Ca2SnO4
Forbidden gap: 5.05 eV

Ca6SiGeO2
Forbidden gap: 0.84 eV